LiBa2GaS4 has a band gap of about 3.54 eV. CuGa0.95In0.05Se2 is a semiconductor with a band gap of approximately 1.65 eV.